SnWO₄ (α) ($E_g$ = 1.7 eV) is a semiconductor.

SnPbO₃'s forbidden gap is approximately 2.8 eV.

What is the forbidden gap of Sn₄Se₃S? It is 0.94 eV.

In₃Sn is a metallic conductor, and has no forbidden gap.